Some typical values of the band-gap energy are 1.51 eV for ScTlS₂, 2.6 eV for Tl₂Ge₂S₅, 0 eV for Tl₂Pt₃ and 1.4 eV for thallic oxide.